Y4O4Se2.83 is a semiconductor with a band gap of about 1.28 eV. The conduction band of PbSbO2Br lies 2.67 eV above its valence band.